Reported measurements

[lab-measured] ZnTe (F-43m, Hall, 295 K): Factor by which the room-temperature Hall hole mobility of compensated p-type zincblende ZnTe falls as pressure rises from 5 to 7 GPa (it is about 12 cm2/(V s) at ambient pressure and falls only slightly up to 5 GPa; limited by ionised impurities, with the drop attributed to a deep-to-shallow change of the acceptors): value = 10 times lower